ZnSnAs2's gap is about 0.7 eV.

Mn0.47Zn0.53SiN2 has a 3.8 eV gap.